Take the band gap of LiCu3TiSe4 to be 1.86 eV.

Ti3GaO is metallic, so its band gap is 0 eV.

Ti4O7 is known to have a band gap of 0.25 eV.

Ti3Au is metallic, so its band gap is 0 eV.